{"formula": "KCN (Pmmn)", "source": "measured", "unit cell": "a = 4.2 Å"}
{"formula": "C5H9P2O6NS (P-1, 193 K)", "source": "measured", "unit cell": "9.9 Å³ per atom"}
{"formula": "Mg1.81Fe0.19SiO4 (Pnma, olivine, orthorhombic, 300 K)", "source": "measured", "unit cell": "a = 5.99 Å, b = 10.23 Å, c = 4.76 Å"}
{"formula": "Eu2Si5N8 (Pmn21, 293 K)", "source": "measured", "unit cell": "a = 5.71 Å, b = 6.82 Å, c = 9.33 Å, 12.1 Å³ per atom"}
{"formula": "KAlF4 (Pnma, 293 K)", "source": "measured", "unit cell": "a = 8.32 Å, b = 7.25 Å, c = 11.89 Å, 14.9 Å³ per atom"}
{"formula": "TbFe2Al10 (Cmcm, 295 K)", "source": "measured", "unit cell": "a = 8.96 Å, b = 10.15 Å, c = 9.01 Å"}
{"formula": "C26H12Cl4FeS14 (P21/m, 296.1 K)", "source": "measured", "unit cell": "a = 7.04 Å, b = 34.73 Å, c = 7.62 Å"}
{"formula": "Fe2O3 (R-3c)", "source": "measured", "unit cell": "a = 5.03 Å, c = 13.75 Å, 10.0 Å³ per atom"}
{"formula": "Sb2BrF15 (P21/c)", "source": "measured", "unit cell": "15.1 Å³ per atom"}
{"formula": "BaH2I2O7 (C2/c)", "source": "measured", "unit cell": "14.9 Å³ per atom"}
{"formula": "MgO (Fm-3m, powder, rock salt)", "source": "measured", "unit cell": "a = 4.21 Å"}
{"formula": "K2EuPWO8 (Ibca, 293 K)", "source": "measured", "unit cell": "a = 6.99 Å, b = 12.3 Å, c = 19.74 Å, 16.3 Å³ per atom"}
{"formula": "SrErCuSe3 (Cmcm, powder)", "source": "measured", "unit cell": "a = 4.07 Å, b = 13.48 Å, c = 10.46 Å"}
{"formula": "LuS (Fm-3m)", "source": "measured", "unit cell": "a = 5.36 Å, 19.2 Å³ per atom"}
{"formula": "SrAgBi (P63/mmc)", "source": "measured", "unit cell": "a = 4.88 Å, c = 8.48 Å, 29.1 Å³ per atom"}
{"formula": "Sr2NiTeO6 (C2/m, powder, 295 K)", "source": "measured", "unit cell": "b = 5.6 Å"}
{"formula": "C12H14Ru (P212121, 100 K)", "source": "measured", "unit cell": "a = 5.95 Å, b = 7.96 Å, c = 19.79 Å, 8.7 Å³ per atom"}
{"formula": "CaSiO3 (C2/c)", "source": "measured", "unit cell": "13.3 Å³ per atom"}
{"formula": "Se (P3121)", "source": "measured", "unit cell": "a = 4.37 Å, c = 4.95 Å, 27.3 Å³ per atom"}
{"formula": "SnHg6P4Cl6 (P213)", "source": "measured", "unit cell": "a = 11.87 Å, 24.6 Å³ per atom"}
{"formula": "MgGa2S4 (C2/c)", "source": "measured", "unit cell": "20.8 Å³ per atom"}
{"formula": "Ni2.40Ge1.01Te2 (P63/mmc)", "source": "measured", "unit cell": "a = 3.84 Å, c = 16.05 Å"}
{"formula": "VOPO4(H2O)2 (P4/nmm, powder, tetragonal layered, 300 K)", "source": "measured", "unit cell": "a = 6.21 Å"}
{"formula": "Ca3BN3 (P4/mmm)", "source": "measured", "unit cell": "a = 3.55 Å, c = 8.21 Å, 14.8 Å³ per atom"}